OsW is a metal (E_g = 0 eV).

NpOs2 has a forbidden gap of 0 eV. It is a metal.

OsP4 has a 0.4 eV forbidden gap.

PrOs4Sb12 is a metal, with no forbidden gap.

Os2Si3 has a 2.3 eV forbidden gap.

OsB2 is a metal, with no forbidden gap.